Cu0.735Ga0.71Ge0.285S2 is characterized by a band gap of 2.11 eV.

For CuS₂, the band gap is zero.

The band gap of Y₃GaS₆ is 2.88 eV.

Consider Ag₆PS₅Cl, which has a band gap of about 2.01 eV.

FePS is characterized by a band gap of 0.25 eV.

RuS1.92 and AgAlS₂ have band gaps of 1.29 and 3.13 eV, respectively.

E_g(CuBS₂) = 3.61 eV.

How wide is the band gap in SnS1.62Se0.38? It's 1.79 eV.

PuS exhibits a band gap of around 0.24 eV.